Some typical values of the band gap are 0 eV for PuPt3, 0 eV for SrRbFe4As4, 3.54 eV for Rb3Ti3P5O20 and 3.62 eV for RbPb2Cl2Br3.